Band gap
- LuVO4: 3.8 eV
- Os2Lu: 0 eV
- PrLuSe3: 1.56 eV
- Lu3Ga5O12: 5.53 eV
- Lu2O3: 5.5 eV
- Mg2NiH4: 1.68 eV